Cs2InAgBr6
Band gap: 2.36 eV

CsSn2Br5
Band gap: 3.3 eV

Ba1.812H2.618Br
Band gap: 3.1 eV

Y2C2Br2
Band gap: 0 eV

CsPbBr1.2Cl1.8
Band gap: 2.65 eV

lithium bromide
Band gap: 7.6 eV